Table 8. Band gap of some solids
Material	Eg (eV)
TaON (P21/c)	2.4
Nd₄Se₃O₄	1.87
ruthenium dioxide (RuO₂)	0
K₄Ce₂Ta₁₀O₃₀	2.3
dilead molybdate	4.25
Li₂MnO₃	2.17
erbium manganite	1.6
Sr₂GaO₃CuSe	1.86
strontium gallate	4.7
strontium plumbate	1.76